The band gap is 1.5 eV for NiGa2S4, 0 eV for CeNi2Si2, 0 eV for Cu0.75Ni0.25, 0 eV for NpRh3, 0 eV for NpRh2Sn and 0 eV for Np.